With a gap of 0.08 eV, Cd2Os2O7 is a narrow-gap material. Another example is Cd2BiVO6, with a gap of 2.78 eV. Take the gap of Cd0.908Zn0.092Te to be 1.56 eV. The conduction band of Ag2CdGeS4 lies 2.32 eV above its valence band. Cs2CdGe3Se8 is a semiconductor with a gap of about 2.49 eV. The accepted value for the gap of Cd4SiSe6 is 1.95 eV.